Laboratory data

composition & method & unit cell \\
\hline
C18H15AgN4O4 (P-1, 294 K) & experiment & 10.20 Å³ per atom \\
C7H7ClO4 (P-1, 120 K) & experiment & 10.36 Å³ per atom \\
In2Cu0.9AgTe4 (I-42d) & experiment & a = 6.291 Å, c = 12.504 Å \\
Sm2Mn3Sb4S12 (C2/m, 293 K) & experiment & 22.05 Å³ per atom \\
CoH12Br2O14 (P-3m1, 296 K) & experiment & a = 7.891 Å, c = 5.663 Å, 10.53 Å³ per atom \\
AgH8C3S3N5 (C2/c, 100 K) & experiment & 12.08 Å³ per atom \\
Ge4PbO9 (P321) & experiment & a = 11.42 Å, c = 4.753 Å, 12.78 Å³ per atom \\
KNa2LiTi2Fe2Si8O24 (Cc, 110 K) & experiment & 11.47 Å³ per atom \\
LiCu3TiTe4 (P-43m, 293 K) & experiment & a = 5.983 Å \\
H8S2N2O5 (Pnma) & experiment & a = 7.133 Å, b = 6.085 Å, c = 15.062 Å, 9.61 Å³ per atom \\
Al2Si2PbO8 (P-3, powder) & experiment & c = 7.6 Å \\
DyNi0.74Bi1.76 (P4/nmm, 295 K) & experiment & a = 4.47 Å, c = 9.29 Å \\